Band gap
- Li3VO4: 3.87 eV
- RhV3: 0 eV
- TlV6S8: 0 eV
- TaV2: 0 eV